Ca0.999Eu0.001MgSi2O6 is an insulator with an energy gap of around 7.9 eV.

The energy gap of MgSrSnSe₄ is around 1.8 eV.

What is the energy gap of CeMgZn₂? It has none, as it is a metal.

CsMg0.25W1.75O6 ($E_g$ = 3.5 eV) is a wide-gap material.